Table 6. Band gap of some solids
Material	E_g (eV)
Nb₃Sn₂	0
SnS1.74Se0.26	1.92
CsSnBr0.99Cl2.01	2.42
Li₂MnSn₃S₈	1.28